Band gap
- ZrSiS: 0 eV
- Rb₂TiCu₂S₄: 2.19 eV
- Sr₂InO₃CuS: 2.29 eV
- In₆S₇: 0.64 eV